B12As2's energy gap is around 3.47 eV. Consider Hg3AsSe4Br, which has an energy gap of 2.1 eV. It takes 0.68 eV to lift an electron across the energy gap of GaAs0.2Sb0.8. Consider Cs3BAs2, which has an energy gap of 1.8 eV. MgSiAs2 has a 1.83 eV energy gap. What is the energy gap of CeNiAsO? It has none, as it is a metal.